Experiment gives LiNiPO4 (Pnma, olivine, for Ni) an ordered moment of 2.2 μB.
Experiments find that LaMnSi (P4/nmm, powder, for Mn, 1.4 K) has an ordered moment of 3.27 μB.
Experiments find that NdCoAsO (P4/nmm, powder, tetragonal ZrCuSiAs-type (1111), for Co, 1.7 K) has an ordered moment of 0.26 μB.
Experiments find that Sr3CaRu2O9 (P21/c, powder, for Ru, 1.5 K) has an ordered moment of 1.77 μB.